Take the band gap of CuGaSe0.75Te1.25 to be 1.44 eV. LaCu₂Si₂ is a metal, with no band gap. It takes around 0.95 eV to lift an electron across the band gap of KMnCuTe₂. Cu2.95SbSe4 (Eg = 0.29 eV) is a narrow-gap material.